BaBiSe₃ is known to have a band gap of 0.9 eV.

The accepted value for the band gap of Bi₂ZnOB₂O₆ is 3.03 eV.

The conduction band of Ge(BiTe₂)₂ lies 0.2 eV above its valence band.

ZnBi₁₂O₂₀ is known to have a band gap of 2.69 eV.